Bi1.5Sb0.5Te1.7Se1.3 possesses a band gap of 0.24 eV.

BeSe (Eg = 4.2 eV) is a wide-gap material.

Take the band gap of Bi2Te2Se to be around 0.3 eV.

Another example is SnS1.6Se0.4, with a band gap of 1.9 eV.

The valence and conduction bands of Ag2SeO3 are separated by 3.72 eV.

CuSeO3 is a wide-gap material whose band gap is around 3.9 eV.